VO2 (P21/c, monoclinic to rutile): latent heat of the monoclinic to rutile transition | measured | value 241 J/cm3